NdSF exhibits an energy gap of 2.6 eV. La₃Ge₂S₈I is a wide-gap material whose energy gap is about 3.1 eV. The energy gap in GeS0.63Se0.37 amounts to 1.42 eV. Cu₂HgGeS₄ (Eg = 1.6 eV) is a semiconductor.